For Cd0.9482Zn0.0518Te, the band gap is around 1.54 eV. Cd0.9432Zn0.0568Te is a semiconductor whose band gap is around 1.55 eV.